What is the band gap of BaYSi₄N₇? It is approximately 4.9 eV.

YSeBO₂'s band gap is 3.45 eV.